Sr2MgSi2O7
Forbidden gap: 7.0 eV

Bi12SnO20
Forbidden gap: 2.86 eV

Y3Sc2Al3O12
Forbidden gap: 6.0 eV

CdMoTeO6
Forbidden gap: 3.59 eV